IrGe has no forbidden gap: it is a metal. Eg(Cu6Ge6O18) = 3.47 eV.